C5H6ClN3O2
Bandgap: 2.87 eV

KHgC4
Bandgap: 0 eV

benzene
Bandgap: 8.0 eV

Sc3CoC4
Bandgap: 0 eV